The energy gap of TlNi2S2 is 0 eV, as it is metallic. Ni(CN)2 exhibits an energy gap of about 2.0 eV. YbNi4As2 is metallic, so its energy gap is 0 eV. VNi2Al is metallic, so its energy gap is 0 eV.